Some typical values of the band gap are 0 eV for zirconium tritelluride and 4.5 eV for BaZr0.8Sn0.2O3.